It takes 1.78 eV to lift an electron across the forbidden gap of C22H14 (P-1). Take the forbidden gap of C16H24Cl4CuN2 to be 2.53 eV.